Laboratory data

LaGaO3 (Pnma): Temperature of the orthorhombic (Pbnm) to rhombohedral (R-3c) structural transition when all La is replaced by Ce (CeGaO3), up from 418-423 K in undoped LaGaO3 by measurement -> value 1228 K